Laboratory data

| formula | unit cell, lab-measured |
|---|---|
| Cs3GaF6 (C2/m, 300 K) | a = 11.4 Å, b = 19.713 Å, c = 11.455 Å |